MgTi2O5
Forbidden gap: 3.6 eV

KVO3
Forbidden gap: 3.1 eV

Li2GeO3
Forbidden gap: 6.0 eV

Sr3Sc2Ag2Se2O5
Forbidden gap: 2.4 eV